Rubidium germanium trichloride (RbGeCl₃) is characterized by a band gap of approximately 3.9 eV. It takes about 6.0 eV to lift an electron across the band gap of potassium chlorate(VII) (KClO₄). Calcium copper oxychloride (Ca₂CuO₂Cl₂) ($E_g$ = 2.04 eV) is a semiconductor. The conduction band of cesium cadmium chloride (CsCdCl₃) lies 4.75 eV above its valence band. For Cs2SnCl4.25Br1.75, $E_g$ = 3.77 eV. For nickelous chloride (NiCl₂), $E_g$ = 4.7 eV.